For barium bismuth titanate (BaBi4Ti4O15), the band gap is about 3.3 eV. Ba2WO5 is a wide-gap material whose band gap is about 3.9 eV. The band gap in BaZnSnS4 amounts to 3.25 eV. BaBiClO2 has a band gap of 3.71 eV.